YPt2B2C has a band gap of 0 eV. It is a metal. Consider YRuO3, which has a band gap of approximately 0.07 eV.